The valence and conduction bands of Sr2ZnTeO6 are separated by approximately 4.14 eV.

Zinc orthotitanate is a wide-gap material with a band gap of 3.44 eV.